Silver monochloride is a wide-gap material. Its gap is 3.2 eV.

Tritellurium dichloride is known to have a gap of 1.52 eV.

For Nb2CCl2, the gap is zero.

The valence and conduction bands of sodium chloride (NaCl) are separated by about 8.7 eV.

Cobaltous chloride is a wide-gap material whose gap is about 3.35 eV.

Another example is lithium chloride, with a gap of 9.4 eV.